Gap
- Cs₂Cd₃Te₄: 2.45 eV
- HfS1.81Te0.19: 0.88 eV
- Bi2Te2.1Se0.9: 0.33 eV
- Ir₃Th₇: 0 eV
- ThO₂: 5.75 eV
- Th₃As₄: 0.43 eV